| Material | Eg (eV) |
|---|---|
| K3Cu3Th2S7 | 2.49 |
| ThSeO | 1.65 |
| ThNi5 | 0 |
| ThSO | 2.22 |
| thorium nitride fluoride (ThNF) | 3.0 |
| trithorium tetranitride | 1.7 |
| PdTh2 | 0 |
| ThNiAsN | 0 |
| thorium nitride chloride (ThNCl) | 3.79 |
| ThRh3 | 0 |